It takes about 2.91 eV to lift an electron across the forbidden gap of cerium scandate (CeScO₃). Perchlorate of potash (KClO₄) (E_g = 6.0 eV) is an insulator. Consider Sr0.98Ba0.02SnO3, which has a forbidden gap of around 3.97 eV. E_g(gadolinium chromite (GdCrO₃)) = 3.21 eV. Cd₃Se₃O₁₀ is a wide-gap material whose forbidden gap is 4.39 eV. For CuBi₂O₄, E_g = 1.75 eV.